Measured properties

Cu2Fe2Ge4O13 (P21/m, monoclinic, antiferromagnetic state, for Fe, 1.5 K) was studied experimentally, and its ordered moment equals 3.62 μB.
As measured, MnSc2S4 (Fd-3m, cubic spinel, for Mn, 1.38 K) is found to have an ordered moment of 5.27 μB.
UPTe (I4/mmm, powder, for U, 4.2 K) was studied experimentally, and its ordered moment equals 1.44 μB.
As measured, Fe (Im-3m, for Fe) is found to have an ordered moment of 2.2 μB.
LaMn2Ge2 (I4/mmm, powder, ThCr2Si2-type tetragonal, for Mn, 28 K) was studied experimentally, and its ordered moment equals 3.13 μB.
BaFe2S2O (Pmmn, powder, for Fe, 1.8 K) was studied experimentally, and its ordered moment equals 3.17 μB.
NpPd3 (Pm-3m, for Np) was studied experimentally, and its ordered moment equals 2 μB.
YbVO3 (Pnma, powder, for V, 1.5 K) was studied experimentally, and its ordered moment equals 1.37 μB.